CrB2 has no bandgap: it is a metal.

The bandgap of HfB is 0 eV, as it is metallic.

LaNi12B6 is metallic, so its bandgap is 0 eV.

UB2C is metallic, so its bandgap is 0 eV.

MgB2 has no bandgap: it is a metal.

What is the bandgap of MoB2? It has none, as it is a metal.